For ZnS2, the band gap is 2.7 eV.

Eg(KCuCe2S6) = 1.8 eV.

HfS2 (Eg = 1.96 eV) is a semiconductor.

The band gap of Ti2SC is 0 eV, as it is metallic.